How wide is the bandgap in C10H8? It's around 5.0 eV. What is the bandgap of C6H6? It is approximately 8.0 eV.